Some typical values of the band gap are 5.3 eV for Ho2O3, 0.15 eV for K0.3MoO3, 1.4 eV for Ca3Cu2O4Cl2, 0 eV for Bi2Ir2O7, 3.9 eV for ScCuCa0.03O2 and 7.0 eV for Sr2MgSi2O7.